| Crystal | Eg (eV) |
|---|---|
| AgCNO | 4.0 |
| CsSc(SeO3)2 | 5.2 |
| MgNb2O6 | 4.2 |
| Y4O4Se2.83 | 1.28 |
| GeO2 (rutile) | 4.68 |
| K3Ta3Si2O13 | 4.1 |